Gap
- Gd2O3: 5.3 eV
- RbAu(IO3)4: 2.5 eV